| Material | Band gap (eV) |
|---|---|
| Fe(IO3)3 | 2.1 |
| TbV2BiO8 | 2.62 |
| Nd4Se3O4 | 1.87 |
| UO3 | 2.3 |
| Ti0.995V0.005O2 | 3.21 |
| NaBiO3 | 2.6 |
| Ba3In2O6 | 2.8 |
| NaAu(IO3)4 | 2.6 |
| Bi2Pd(SeO3)4 | 2.06 |
| Sr2CuO3 | 1.5 |